Cs₄MnSb₂Cl₁₂ (Eg = 2.98 eV) is a semiconductor.

Sb₅O₇I is a wide-gap material whose gap is around 3.3 eV.

Take the gap of LaSbSe₂O to be 1.0 eV.

Take the gap of ErNi0.96Sb to be about 0.1 eV.

With a gap of 1.6 eV, Sn2SbS1.8Se0.2I3 is a semiconductor.

Tb₄GaSbS₉ has a gap of 2.44 eV.

The gap is 3.0 eV in caesium antimony chloride (Cs₃Sb₂Cl₉), against 0.26 eV in TmNiSb.

The accepted value for the gap of InAs0.4Sb0.6 is around 0.1 eV.

GeSbBiTe₄ (Eg = 0.2 eV) is a narrow-gap material.